With a bandgap of 1.41 eV, Sn3Se5S is a semiconductor.

The bandgap of Ca3Rh4Sn13 is 0 eV, as it is metallic.

AuSn2 is a metal ($E_g$ = 0 eV).

Li2MnSn3S8 exhibits a bandgap of 1.28 eV.

How wide is the bandgap in Cs2SnCl2.97Br3.03? It's 3.59 eV.

Another example is Cs2SnI5.28Br0.72, with a bandgap of 1.29 eV.